Laboratory data

## IrSi3As3 (Cm, powder, diffuse reflectance)
Measured results
smallest direct gap: 1.55 eV

## GeS (Pnma, room-temperature absorption)
Measured results
smallest direct gap: 1.6 eV

## SnSe (Pnma, orthorhombic layered Pmcn, polarised white-light reflection/transmission, 300 K)
Measured results
smallest direct gap: 1.05 eV

## TaNO (P21/c, powder, optical)
Measured results
smallest direct gap: 2.67 eV

## BaSnO3 (Pm-3m, cubic perovskite, STEM-EELS, 300 K)
Measured results
smallest direct gap: 3.57 eV

## WSe2 (P63/mmc, monolayer, spectroscopic ellipsometry)
Measured results
smallest direct gap: 2.35 eV

## Ge0.58Sn0.42S (Pnma, nanostructure, diffuse reflectance)
Measured results
smallest direct gap: 1.39 eV

## Tl2In2SeS3 (C2/c, ellipsometry)
Measured results
smallest direct gap: 2.4 eV

## C (Fd-3m, extrapolated to 0 K, by spectroscopic ellipsometry, on type IIa diamond, or 7.14 eV by another analysis of the spectra)
Measured results
smallest direct gap: 7.06 eV

## AgBi(PSe3)2 (R-3, micro-thermoreflectance, 20 K)
Measured results
smallest direct gap: 1.67 eV

## SnS (Pnma, orthorhombic puckered-layer (Pmcn), polarized reflection/transmission, 300 K)
Measured results
smallest direct gap: 1.28 eV

## Ge0.30Sn0.70S (Pnma, nanostructure, diffuse reflectance)
Measured results
smallest direct gap: 1.33 eV

## ScN (Fm-3m, film, rocksalt, optical absorption)
Measured results
smallest direct gap: 2.1 eV

## IrSi3P3 (Cm, powder, diffuse reflectance)
Measured results
smallest direct gap: 1.8 eV

## TiO2 (I41/amd, anatase, experiment quoted from earlier work)
Measured results
smallest direct gap: 3.98 eV

## BaHfN2 (P4/nmm, diffuse reflectance, 298 K)
Measured results
smallest direct gap: 2.18 eV

## Sn0.99Ag0.01O (P4/nmm, film, UV-Vis transmission)
Measured results
smallest direct gap: 2.65 eV

## CaTi4(CuO4)3 (Im-3, powder, optical absorption at room temperature)
Measured results
smallest direct gap: 2.2 eV

## SnS (Pnma, orthorhombic layered, spectroscopic ellipsometry, 300 K)
Measured results
smallest direct gap: 1.33 eV

## K2PdC2 (P-3m1, powder, diffuse reflectance)
Measured results
smallest direct gap: 2.55 eV

## GaSe (P63/mmc, powder, diffuse reflectance)
Measured results
smallest direct gap: 1.97 eV

## Al0.75Cr0.25N (Fm-3m, film, optical transmission and reflection)
Measured results
smallest direct gap: 2.85 eV

## Ga1.4Fe0.6O3 (C2/m, film, optical transmission)
Measured results
smallest direct gap: 3.6 eV

## MoRe0.001Se1.999 (P63/mmc, optical absorption)
Measured results
smallest direct gap: 1.43 eV